Experimental results

Measurements on CdS (P63mc) yield an electron affinity of 4.66 eV.
Measurements on Zn3P2 (P42/nmc) yield an electron affinity of 3.6 eV.
By experiment, one obtains for GaN (P63mc, (10-10) face) an electron affinity of 4.06 eV.
Measurements on NaBr (Fm-3m) yield an electron affinity of 0.4 eV.
By experiment, one obtains for Ne (Fm-3m, film) an electron affinity of -1.4 eV.
Measurements on ZnO (P63mc) yield an electron affinity of 4.42 eV.
Measurements on Cu2BaSnS4 (P31, film, trigonal) yield an electron affinity of 3.28 eV.
By experiment, one obtains for Kr (Fm-3m, film) an electron affinity of 0.3 eV.
Measurements on ZnS (F-43m, (110) face) yield an electron affinity of 3.8 eV.
Measurements on CH6NSnCl3 (Pc, film) yield an electron affinity of 3.36 eV.